Laboratory data

| formula | bulk modulus [GPa], measured |
|---|---|
| SiO2 (P42/mnm, polycrystal) | 300 |
| U2Fe3Ge (P63/mmc) | 100 |